What is the band gap of CuNbO₃ (monoclinic)? It is 2.0 eV. Cu0.8Ni0.2 is a metal, with no band gap. What is the band gap of CuAuSe₄? It is about 0.52 eV. Cu0.68Ag0.3InTe2 is a semiconductor with a band gap of about 0.9 eV. For Na0.75Cu0.25In5S8, $E_g$ = 1.85 eV. What is the band gap of Ba₃Sc₂Cu₂Se₂O₅? It is around 3.09 eV. For Cu0.68Ga0.64Ge0.35S2, the band gap is 2.3 eV. For Cu0.75Ni0.25, the band gap is zero. Ca₂CuO₂Cl₂ has a 2.04 eV band gap. CuIn₅Te₈ is characterized by a band gap of 0.94 eV.